TlTaS3 is a semiconductor with a forbidden gap of around 0.78 eV.

Nb21S8 is a metal, with no forbidden gap.

It takes 0.89 eV to lift an electron across the forbidden gap of BiCuOS0.5Se0.5.

Calcium lanthanum sulfide (CaLa2S4) possesses a forbidden gap of 2.7 eV.

The valence and conduction bands of ZnHg3S2Cl4 are separated by about 2.65 eV.

Another example is ThSO, with a forbidden gap of around 2.22 eV.

The forbidden gap in Pb7S2Br10 amounts to approximately 2.0 eV.

The forbidden gap in BaMnSnS4 amounts to approximately 1.9 eV.

Silver gallium disulfide (AgGaS2) possesses a forbidden gap of approximately 2.7 eV.

The forbidden gap of CdS (wurtzite) is around 2.42 eV.